Table 3. Bandgap of some solids
Material	E_g (eV)
Si₂Sb₂Te₅	0.62
lithium gallium ditelluride (LiGaTe₂)	2.31
lanthanum copper oxytelluride (LaCuOTe)	2.31
K₂Cd₃Te₄	2.26
Cs₂ZnGe₃Te₈	1.07
europium(II) telluride (EuTe)	2.0
Li₂SnTeO₆	4.0
SnSe0.8Te0.2	0.6
tetraindium tritelluride	0.48
thallium indium ditelluride (TlInTe₂)	0.86